Calcium diiodide is an insulator. Its band gap is 6.0 eV.

Cs3Bi2I6Cl3 has a band gap of about 2.07 eV.

The conduction band of thallium selenide iodide (Tl6SeI4) lies around 1.86 eV above its valence band.

AgI (wurtzite) is a semiconductor whose band gap is about 3.0 eV.

It takes about 4.5 eV to lift an electron across the band gap of CsIO2F2.

What is the band gap of bismuth(III) oxyiodide (BiOI)? It is about 1.79 eV.